| Crystal | $E_g$ (eV) |
|---|---|
| Ag2ZrF2(SeO3)2 | 3.12 |
| CsAgCdS2 | 2.42 |
| Cs1.96K0.04AgBiBr6 | 1.75 |
| AgLaSiS4 (P21/c) | 3.33 |